When CsAuBr3 (I4/mmm, film, optical absorption) is measured, the band gap is 1.4 eV.
Researchers measured BaHf0.64Zr0.36S3 (Pnma, diffuse reflectance) and found that its band gap is 2.0 eV.
Researchers measured Cs2AgBi0.5Sb0.5Br6 (Fm-3m, film, photothermal deflection spectroscopy) and found that its band gap is 2.1 eV.
When Si2Te3 (P-31c, nanostructure, layered hexagonal, reflection spectroscopy, 7 K) is measured, the band gap is 2.4 eV.
Researchers measured LaS3Y (P21/m, at an unstated temperature) and found that its band gap is 2.0 eV.
Researchers measured Al0.2Ga0.8N (P63mc, wurtzite, optical transmission, 295 K) and found that its band gap is 3.9 eV.
Researchers measured Fe2O3 (R-3c, nanostructure, UV-visible spectroscopy) and found that its band gap is 2.2 eV.
When MnTe (P63/mmc, roughly, an indirect gap, at liquid-helium temperature, on a bulk sample) is measured, the band gap is 1.3 eV.
Researchers measured ZnOP0.04 (P63mc, nanostructure, UV-vis Tauc plot) and found that its band gap is 3.3 eV.
Researchers measured CuGaS1.5Se0.5 (I-42d, experimental value quoted from Samanta) and found that its band gap is 2.3 eV.
When Eu2ZnGe2S6O (P-421m, powder, diffuse reflectance) is measured, the band gap is 2.4 eV.
When Ti0.997V0.003O2 (I41/amd, diffuse reflectance) is measured, the band gap is 3.2 eV.